Cd0.2595Hg0.7405Te and KHgSb have band gaps of 0.16 and 0.2 eV, respectively.